KDP and water have bandgaps of 7.0 and 7.4 eV, respectively. Ca4Bi6O13 is a semiconductor with a bandgap of approximately 2.82 eV. For La3Ni4P4O2, the bandgap is zero.